Table 7. Band gap of some solids
Material	Eg (eV)
SrTi(PO4)2	3.6
Ba0.5Sr0.5Nb2O6	3.4
Sr2NiTeO6	3.71
SrCaTa2(NO2)2	2.35
Li2SrSnS4	3.1
Sr3GeOSe4	3.52